Ag2In2GeSe6
Energy gap: 1.55 eV

CsGeI3
Energy gap: 1.6 eV

Li2CdGeSe4
Energy gap: 2.5 eV

Li0.8Zn0.2Ge1.8Ga0.2N3
Energy gap: 3.54 eV

TaIrGe
Energy gap: 1.64 eV

Cu2ZnSn0.1Ge0.9S4
Energy gap: 2.2 eV